Ag3Sb is a metal, with no gap. MnSb2Se4 is a narrow-gap material. Its gap is 0.31 eV.